BGSe (BaGa₄Se₇)
Band-gap energy: 2.64 eV

Ba2As1.25Bi0.75Se5
Band-gap energy: 1.37 eV